The band gap is 1.92 eV for Ba2Hf0.96Zr1.04S6, 3.54 eV for lithium orthothiostannate (Li4SnS4), 2.22 eV for Cu6PS5Cl, 1.36 eV for iron germanium sulfide (Fe2GeS4), 0 eV for CuRh2S4 and 1.6 eV for Cu2HgGeS4.